Experimental results

compound	unit cell (experimental)
GdRh3C0.25B0.75 (Pm-3m, 300 K)	a = 4.17 Å
Mo0.9Co0.1S2 (P63/mmc, nanostructure)	a = 3.15 Å, c = 12.33 Å
MnGaPt (P63/mmc, powder, 300 K)	a = 4.33 Å, c = 5.57 Å
SrMnBi2 (I4/mmm, 295 K)	a = 4.58 Å, c = 23.14 Å
Cu2CdGeS3.2Se0.8 (Pmn21)	a = 7.77 Å, b = 6.62 Å, c = 6.36 Å
MnCoSi (Pnma)	a = 5.82 Å, b = 3.69 Å, c = 6.85 Å, 12.3 Å³ per atom
C7H7N3OS (P-1, 100 K)	10.4 Å³ per atom
C6H7O5N (P-1, 273 K)	9.4 Å³ per atom